Values from experiment

compound, source, ordered moment [μB]
"Tb2(Ga3Ir)3 (Cmcm, powder, for Tb, 10 K)", experimental, 7.5
"Fe3Ga (Fm-3m, for Fe)", experimental, 1.7
"Dy2Ni3Si5 (Ibam, polycrystal, for Dy, 2 K)", experimental, 7.6
"UGaNi (P-62m, for U)", experimental, 1.4
"Ca3ZnMnO6 (R-3c, powder, for Mn)", experimental, 2.43
"Ni0.8Mn0.2 (Fm-3m, for Ni)", experimental, 0.3
"Fe3PO4O3 (R3m, powder, rhombohedral, non-centrosymmetric, for Fe)", experimental, 4.3
"CaCo(SiO3)2 (C2/c, give or take 0.15, by neutron diffraction, on a powder, for Co)", experimental, 3.3